SrLa4Ti4O15
Bandgap: 3.82 eV

La3SnGa5O14
Bandgap: 4.6 eV

La5Ti2AgS5O7
Bandgap: 2.2 eV

Li2La2Ti3O10
Bandgap: 3.64 eV